GeO2 (P3121) was studied experimentally, and its elastic constant C11 equals 68 GPa. GaN0.99O0.01 (P63mc, doped, wurtzite, 293 K) was studied experimentally, and its elastic constant C11 equals 362 GPa. Fe82.33Ga17.6C0.07 (Im-3m) was studied experimentally, and its elastic constant C11 equals 174 GPa. MoSi2 (I4/mmm) was studied experimentally, and its elastic constant C11 equals 417 GPa. As measured, Se (P3221, at room temperature, on a single crystal) is found to have an elastic constant C11 of 20 GPa. Si (Fd-3m, diamond cubic, 300 K) was studied experimentally, and its elastic constant C11 equals 166 GPa. As measured, In4Se3 (Pnnm) is found to have an elastic constant C11 of 66 GPa. As measured, K (Im-3m, 300 K) is found to have an elastic constant C11 of 3.7 GPa. MgZn2 (P63/mmc) was studied experimentally, and its elastic constant C11 equals 107 GPa. As measured, SiO2 (P3121) is found to have an elastic constant C11 of 87 GPa. As measured, V3Si (Pm-3n, 77 K) is found to have an elastic constant C11 of 234 GPa. As measured, YCu (Pm-3m, 300 K) is found to have an elastic constant C11 of 113 GPa. As measured, SrF2 (Fm-3m, 300 K) is found to have an elastic constant C11 of 122 GPa. TiC0.91 (Fm-3m) was studied experimentally, and its elastic constant C11 equals 514 GPa. As measured, Ca0.96Na0.02Mg0.93Fe0.03Cr0.02Si2O6 (C2/c, 298 K) is found to have an elastic constant C11 of 228 GPa. Cu2O (Pn-3m, cuprite, simple cubic) was studied experimentally, and its elastic constant C11 equals 121 GPa. KClO4 (Pnma) was studied experimentally, and its elastic constant C11 equals 28 GPa. ZnWO4 (P2/c) was studied experimentally, and its elastic constant C11 equals 240 GPa. Fe (Im-3m, 0 K) was studied experimentally, and its elastic constant C11 equals 243 GPa. As measured, CaO (Fm-3m) is found to have an elastic constant C11 of 219 GPa.